ZnSnP14 possesses a band gap of 1.6 eV. What is the band gap of AuSn2? It has none, as it is a metal. What is the band gap of B4Rh4Sm? It has none, as it is a metal. It takes about 2.2 eV to lift an electron across the band gap of CsSmGeSe4.